E_g(AgInSe2) = 1.23 eV.

For InAs0.66P0.34, E_g = 0.7 eV.